| Crystal | Energy gap (eV) |
|---|---|
| RbZn2BO3Cl2 | 6.26 |
| TiB | 0 |